Table 2. Forbidden gap of some solids
Material	$E_g$ (eV)
Tl₄SnSe₄	1.5
PdSe₂	0.4
CuSSe	0
Ga0.997B0.003Se	1.96
EuSe	1.8
KAgPSe₃	2.39